Take the bandgap of Tl0.9In0.9Sn0.1Se2 to be approximately 1.66 eV. How wide is the bandgap in InGaZn₉O₁₂? It's 3.02 eV. Ga0.6In0.4As is a semiconductor. Its bandgap is around 0.9 eV. InPd is a metallic conductor, and has no bandgap. PbIn₆Te₁₀ is a semiconductor. Its bandgap is about 1.08 eV. Take the bandgap of Ir₆In₃₂S₂₁ to be 1.48 eV.